What is the forbidden gap of MnTa3S6? It has none, as it is a metal.

What is the forbidden gap of NiTa3S6? It has none, as it is a metal.

CoTa2 is metallic, so its forbidden gap is 0 eV.

Tantalum phosphide is a metal (E_g = 0 eV).